Arsenic triiodide (AsI3) exhibits a band gap of about 2.08 eV.

Take the band gap of antimony telluride iodide to be about 1.28 eV.

Mo6I2S6 is a metal, with no band gap.

The valence and conduction bands of bismuth sulfoiodide (BiSI) are separated by 1.63 eV.

The band gap in TeI (α) amounts to around 1.32 eV.

The band gap in antimony triiodide amounts to 2.3 eV.

How wide is the band gap in Li6PS5I? It's 3.91 eV.

BiOBr0.125I0.875 (E_g = 1.75 eV) is a semiconductor.

Lead iodide is known to have a band gap of 2.32 eV.

With a band gap of 2.0 eV, BiOBr0.875I0.125 is a semiconductor.